Consider TaFeSb, which has a band gap of about 0.53 eV.

The band gap of PbTa₄O₁₁ is approximately 3.8 eV.